Consider CdCr₂Se₄, which has a band gap of 1.3 eV.

For CrBe₁₂, the band gap is zero.

HgCr₂Se₄ is a semiconductor whose band gap is 0.84 eV.

The band gap of CrBr₃ (1.48 eV) is narrower than that of CrCl₃ (3.0 eV).

With a band gap of about 3.29 eV, HoCrO₃ is a wide-gap material.

The band gap in CrSi₂ amounts to approximately 0.35 eV.

Cr₅B₃ is a metal, with no band gap.

Cr has a band gap of 0 eV. It is a metal.

Eg(CrSBr) = 1.5 eV.